Reported measurements

Cu (Fm-3m): Heat released on forming disordered fcc Cu-Zn (alpha-brass) with 35 at.% Zn from the pure elements, per atom of alloy; positive means exothermic, so the mixing enthalpy is -82 meV/atom by measurement -> value 82 meV/atom